| Material | E_g (eV) |
|---|---|
| LaRu2As2 | 0 |
| Ba2As2Se5 | 1.45 |
| In0.93Ga0.07As | 0.48 |
| FeAs | 0 |
| SiAs | 1.45 |
| In0.82Ga0.18As | 0.54 |
| RuAs2 | 0.8 |
| AgAs2La | 0 |
| Ga0.878In0.122As0.113Sb0.887 | 0.58 |
| As0.41P0.59 | 0.19 |